Measured properties

- SnSe (Fm-3m, film): Approximate Ca fraction x in metastable Sn1-xCaxSe films at which the observed structure changes from layered orthorhombic (lower x) to cubic rock salt (higher x): value (experimental) 0.18 Ca fraction x on the cation sites